| Compound | Eg (eV) |
|---|---|
| Cu3AsS3 | 1.0 |
| CuGaSe0.75Te1.25 | 1.44 |
| Cu3V2O8 | 2.0 |
| Cu6Si6O24H12 | 3.8 |
| ScCuCa0.05O2 | 3.93 |
| CuCr2Se4 | 0 |